Laboratory data

composition	magnetic order (lab-measured)
BGdNi4 (P6/mmm, of the Gd moments, by magnetic and specific-heat measurements, at low temperature, for Gd)	ferromagnetic
Mn3As2 (C2/m, with canted, non-collinear moments, at 3 K, by neutron powder diffraction)	ferrimagnetic
Co2Si2Yb (I4/mmm, of the Yb moments, k = (1/4, 1/4, 1), at 0.27 K, by neutron diffraction, on a single crystal, for Yb)	antiferromagnetic